According to lab measurements, SiPb2S4 (P21/c) has a unit cell of 24.43 Å³ per atom.

According to lab measurements, K0.992Lu1.096Gd0.03S2 (R-3m) has a unit cell of a = 3.949 Å, c = 21.871 Å.

According to lab measurements, Ir2Sn3Se3 (R-3, powder, trigonally distorted skutterudite, 300 K) has a unit cell of a = 8.956 Å.

According to lab measurements, SrMnSn (P4/nmm) has a unit cell of a = 4.659 Å, c = 7.743 Å, 28.01 Å³ per atom.

In the laboratory, LaMgSnH (Pnma, powder, TiNiSi-type hydride, Pnma setting) shows a unit cell of a = 8.163 Å.

According to lab measurements, Cu6PbSe2Cl5O8 (C2/m) has a unit cell of 17.23 Å³ per atom.

In the laboratory, Gd3GaO6 (Cmc21) shows a unit cell of a = 8.991 Å, b = 11.28 Å, c = 5.48 Å.

In the laboratory, SrAlSiH (P3m1, powder) shows a unit cell of a = 4.214 Å, c = 4.952 Å.